The accepted value for the bandgap of LaI3 is 3.3 eV.

The bandgap of HgI2 (tetragonal) is 2.13 eV.

Consider Te2I, which has a bandgap of around 0.69 eV.

The bandgap of ZrI2 (0.1 eV) is narrower than that of BiOI (1.79 eV).

$E_g$(LiIn(IO3)4) = 4.27 eV.